Experimental results

composition	value (measured) [Au fraction of the metal sites]
Sb2Au (Pa-3, powder): Limit of mixing between AuSb2 and PdSb2: the largest Au fraction x at which mixed pyrite-type Pd(1-x)Au(x)Sb2 was obtained as one phase. Samples with x = 0.5 and 0.75 (50% and 25% of the Au replaced by Pd) separated into AuSb2 and Pd0.75Au0.25Sb2	0.25